Experimental results

[experimental] Ni (Fm-3m): Slope da/dx of the room-temperature cubic lattice constant of fcc Ni with the atomic fraction x of substitutional Al (Vegard coefficient, a = 3.524 A + slope * x); positive means that Al expands the lattice: value = 0.179 A per unit atomic fraction of Al